Task: give the experimental result for Pr2NiTiO6 (P21/c, ceramic, monoclinic double perovskite, rock-salt B-site order, P21/n setting, 300 K).
Answer: unit cell a = 5.423 Å, b = 5.422 Å, c = 7.683 Å

Task: give the experimental result for Mn3ZnC (P4/mmm, powder, tetragonal distorted antiperovskite, 120 K).
Answer: unit cell a = 3.919 Å, c = 3.915 Å

Task: give the experimental result for Cu0.01Zn0.99Cr2Se4 (Fd-3m, 295 K).
Answer: unit cell a = 10.497 Å

Q: What unit cell has been measured for Ce3MnBi5 (P63/mcm, 193 K)?
A: a = 9.623 Å, c = 6.442 Å.

Q: What unit cell has been measured for C34H20F4O2 (P-1, 93.1 K)?
A: a = 6.081 Å, b = 9.267 Å.

Task: give the experimental result for AlCuSeS (I-42d).
Answer: unit cell a = 5.46 Å, c = 10.67 Å

Task: give the experimental result for SrAlSi (P6/mmm).
Answer: unit cell c = 4.742 Å

Q: What unit cell has been measured for YbZn2Sb2 (P-3m1, trigonal CaAl2Si2 type, 173 K)?
A: a = 4.437 Å, c = 7.401 Å.

Task: give the experimental result for W (Im-3m, powder, bcc, 300 K).
Answer: unit cell a = 3.164 Å

Q: What unit cell has been measured for KYb(MoO4)2 (Pbcn, orthorhombic layered, Pbcn setting, 273 K)?
A: a = 5.042 Å, c = 7.869 Å.

Task: give the experimental result for C24H15ClO12S8 (P-1, 150 K).
Answer: unit cell a = 7.181 Å, b = 9.808 Å, c = 10.851 Å

Task: give the experimental result for Al2Mo3C (P4132, 300 K).
Answer: unit cell a = 6.864 Å